Dinickel phosphide (Ni2P) has a gap of 0 eV. It is a metal.

CdAg2(PS3)2's gap is 2.49 eV.

The valence and conduction bands of Sn3PO4F3 are separated by 4.31 eV.

For rhodium diphosphide (RhP2), the gap is 1.0 eV.